Al2O3 (sapphire) is characterized by a bandgap of 9.0 eV. It takes 1.42 eV to lift an electron across the bandgap of SrCuO2. Na2IrO3's bandgap is about 0.42 eV. Take the bandgap of Bi2CrO6 to be about 2.05 eV. Y4AlSiNO8 is a wide-gap material whose bandgap is about 4.56 eV. Another example is Cu2V2O7, with a bandgap of 2.2 eV.